Ba2SnS5 is characterized by a forbidden gap of approximately 2.38 eV. Cs2SnCl4.86Br1.14 is known to have a forbidden gap of 4.03 eV. U3Ni3Sn4 is a metal ($E_g$ = 0 eV). Na2SnO3 ($E_g$ = 4.2 eV) is a wide-gap material. Ge0.946Sn0.054's forbidden gap is 0.61 eV. UCoSn has no forbidden gap: it is a metal. Sn3Th is a metal ($E_g$ = 0 eV). Ge0.825Sn0.175 possesses a forbidden gap of approximately 0.38 eV. URuSn has no forbidden gap: it is a metal. For CsSnBrCl2, the forbidden gap is 2.42 eV.